formula & method & elastic constant C11 [GPa] \\
\hline
ZnTe (F-43m) & experiment & 73.7 \\
TePb (Fm-3m, 300 K) & experiment & 105.3 \\
Rb (Im-3m, 6 K) & experiment & 3.42 \\
CsNiCl3 (P63/mmc, 295 K) & experiment & 35.8 \\
MnSi (P213, cubic B20, 34 K) & experiment & 320.4 \\
MgO (Fm-3m, rocksalt) & experiment & 297 \\
KCl (Fm-3m, at room temperature, on a single crystal) & experiment & 40.3 \\
CaMg(CO3)2 (R-3) & experiment & 206 \\
Zr (P63/mmc, 300 K) & experiment & 143.5 \\
ScTa(PbO3)2 (Fm-3m) & experiment & 176 \\
PbS (Fm-3m, 300 K) & experiment & 124 \\
ZrO2 (P21/c) & experiment & 361 \\
MgCO3 (R-3c) & experiment & 259 \\
BN (P63/mmc, hexagonal layered) & experiment & 788 \\
ErVO4 (I41/amd) & experiment & 256.6 \\
Fe2.925Ca0.081Mg0.069Al1.9Si3O12 (Ia-3d, 298 K) & experiment & 302 \\